Table 8. Band-gap energy of some solids
Material	Eg (eV)
SrTiN2	1.63
CuNbN2	1.3
C8H6Cl2N2	3.8
Cd2NF	2.48